With a band gap of 3.73 eV, AlSnBO₄ is a wide-gap material.

What is the band gap of Tl0.9In0.9Sn0.1Se2? It is 1.66 eV.